CaMnGe2O6 (Eg = 3.44 eV) is a wide-gap material. The valence and conduction bands of Sr2MnGe2OS6 are separated by 3.2 eV. With a band gap of 1.6 eV, Tl2Mn2O7 is a semiconductor. The valence and conduction bands of manganese(II) fluoride are separated by 9.0 eV.